The band gap of Y2C2Br2 is 0 eV, as it is metallic.

For YC2, the band gap is zero.